## NaYO2 (Fm-3m)
Lab-measured results
unit cell: a = 4.791 Å

## NaGa(SO4)2 (C2/m, powder)
Lab-measured results
unit cell: a = 7.912 Å, b = 5.095 Å, c = 7.143 Å

## AmBrO (P4/nmm)
Lab-measured results
unit cell: a = 3.982 Å, c = 7.644 Å, 20.20 Å³ per atom

## Ti9O17 (P-1)
Lab-measured results
unit cell: b = 7.142 Å